Y₂PdGe₃ is a metal, with no band gap. NdAl₄Ge₂Au is metallic, so its band gap is 0 eV. Cu2ZnSn0.5Ge0.5S4 is a semiconductor. Its band gap is about 1.94 eV. For Zr₅Ge₃, the band gap is zero. Another example is Ge₃₈Sb₈I₈, with a band gap of 1.16 eV. GeSe₂ exhibits a band gap of around 2.5 eV.